Laboratory data

formula & method & optical gap [eV] \\
\hline
Zr0.2Ti0.8S3 (P21/m, diffuse reflectance) & experiment & 1.19 \\
Rb7Sb3Cl16 (P-62m, hexagonal, zero-dimensional, with disordered dimer layers, optical absorption) & experiment & 3.27 \\
Cs2SnI5.28Br0.72 (Fm-3m, diffuse reflectance) & experiment & 1.29 \\
RbGeCl3 (P21/m, powder, UV-visible absorption edge) & experiment & 3.9 \\
Cu1.96Co0.04O (Pn-3m, film) & experiment & 2.12 \\
MgMoO4 (C2/m, the energy at which the edge's Urbach tails converge, from 100 to 500 K, by optical absorption, on a single crystal) & experiment & 4.97 \\
NaAsSe2 (Pc, roughly, from a Tauc plot that assumes a direct gap, at room temperature, by diffuse reflectance, on a powder) & experiment & 1.87 \\
SnO2 (P42/mnm, film, rutile (cassiterite), UV-visible absorption) & experiment & 3.6 \\